For CsPbCO₃F, the band gap is approximately 4.15 eV.

The band gap of cadmium(II) fluoride is 8.0 eV.